Experimental results

[measured] Na2S (Fm-3m): unit cell = a = 6.55 Å, 23.4 Å³ per atom
[measured] Tb3Pt4Ge6 (Pnma, polycrystal): unit cell = a = 25.94 Å, b = 4.32 Å, c = 8.71 Å
[measured] Na2AuSb (Cmcm): unit cell = c = 5.84 Å
[measured] C6H15I2N (C2/m, 295 K): unit cell = 11.7 Å³ per atom
[measured] C24H16S2 (P21, 293 K): unit cell = a = 11.69 Å, b = 7.74 Å, c = 10.67 Å
[measured] MgH22SO15 (P-1, 5 K): unit cell = 9.0 Å³ per atom
[measured] Mn3Cu0.5Pd0.5N0.92 (Pm-3m, 10 K): unit cell = a = 3.95 Å
[measured] La3CuGeS7 (P63, 296 K): unit cell = a = 10.29 Å, c = 5.86 Å, 22.4 Å³ per atom
[measured] YbPS4 (I41/acd, 298 K): unit cell = a = 10.58 Å, c = 18.83 Å
[measured] C24H27O2Si (P-1, 90 K): unit cell = 9.5 Å³ per atom
[measured] B5H14C4NO11 (P-1, 120 K): unit cell = 9.1 Å³ per atom
[measured] Cs2P3Se6 (P21/c, 100 K): unit cell = 31.5 Å³ per atom
[measured] C8H10ClNO3 (P-1, 223 K): unit cell = 10.1 Å³ per atom
[measured] Sr2FeSbO6 (P21/c): unit cell = a = 5.61 Å
[measured] GeSb4Te7 (P-3m1, powder): unit cell = a = 4.27 Å, c = 23.84 Å
[measured] KCuO (I4/m): unit cell = a = 9.32 Å, c = 5.46 Å, 19.8 Å³ per atom